For UIr₂Si₂, the band gap is zero.

The band gap of U₃Sb₄Co₃ is 0 eV, as it is metallic.